Tl₂SnHgSe₄
Forbidden gap: 1.26 eV

Cs2SnCl5.6Br0.4
Forbidden gap: 3.87 eV

Ca₃Ir₄Sn₁₃
Forbidden gap: 0 eV

SnTe(PbSe)₄
Forbidden gap: 0.14 eV

copper nickel tin selenide (Cu₂NiSnSe₄)
Forbidden gap: 1.1 eV

BaHgSnSe₄
Forbidden gap: 1.98 eV

magnesium tin nitride
Forbidden gap: 2.3 eV

Pb0.8Sn0.2Te
Forbidden gap: 0.2 eV

SnIn₄S₈
Forbidden gap: 2.0 eV

Rh₄Sn₁₃Sr₃
Forbidden gap: 0 eV